Values from experiment

## Cd0.7Mg0.3O (Fm-3m, rocksalt)
Measured results
unit cell: a = 4.572 Å

## Ba3MgNb2O9 (P-3m1)
Measured results
unit cell: a = 5.774 Å, c = 7.087 Å, 13.64 Å³ per atom

## ZnCo2O4 (Fd-3m, powder)
Measured results
unit cell: a = 8.087 Å

## Sr3TaFe3Si2O14 (P321, powder, langasite, 300 K)
Measured results
unit cell: a = 8.278 Å, c = 5.128 Å

## TlPPbS4 (Pnma, 293 K)
Measured results
unit cell: a = 12.098 Å, b = 6.582 Å, c = 8.809 Å, 25.05 Å³ per atom

## Fe3.04Pd4.96 (P4/mmm)
Measured results
unit cell: c = 3.706 Å

## Tb2Tl (P63/mmc)
Measured results
unit cell: a = 5.362 Å, c = 6.663 Å

## AlBi2Te2BrCl4 (C2/c, 100 K)
Measured results
unit cell: 29.36 Å³ per atom

## SrBiO3 (P21/c)
Measured results
unit cell: b = 6.095 Å

## C10H8Br2N2Pb (C2/c, 293 K)
Measured results
unit cell: 13.90 Å³ per atom

## B5Pb2BrO9 (Pnn2)
Measured results
unit cell: a = 11.431 Å, b = 11.524 Å, c = 6.54 Å, 12.67 Å³ per atom

## C10H8CuF6O4 (P-1, 173 K)
Measured results
unit cell: 10.74 Å³ per atom

## KZr2BiO6 (Pm-3m)
Measured results
unit cell: a = 4.157 Å

## VPbO3 (P4mm, 300 K)
Measured results
unit cell: a = 3.804 Å, c = 4.677 Å, 13.53 Å³ per atom

## GdAs (Fm-3m)
Measured results
unit cell: a = 5.86 Å

## MnNi0.84V0.16Ge (Pnma, TiNiSi-type orthorhombic, 300 K)
Measured results
unit cell: a = 6.04 Å, b = 3.78 Å, c = 7.12 Å

## NbSeF9 (R3)
Measured results
unit cell: a = 13.031 Å, c = 14.762 Å, 16.45 Å³ per atom

## ZnCu2GeTe4 (I-42m, powder)
Measured results
unit cell: c = 11.92 Å

## PuZn2 (Fd-3m)
Measured results
unit cell: a = 7.76 Å, 19.47 Å³ per atom

## HfPbO3 (Pbam, 295 K)
Measured results
unit cell: a = 5.84 Å, b = 11.7 Å, c = 8.19 Å

## Cr3Si (Pm-3n)
Measured results
unit cell: a = 4.555 Å, 11.81 Å³ per atom

## BaLi2Sn (Pmmn)
Measured results
unit cell: a = 4.929 Å, b = 7.203 Å

## GaH13C3S2NO10 (P-1, 110 K)
Measured results
unit cell: 8.61 Å³ per atom

## KRhF6 (R-3, 158 K)
Measured results
unit cell: a = 7.406 Å, c = 7.271 Å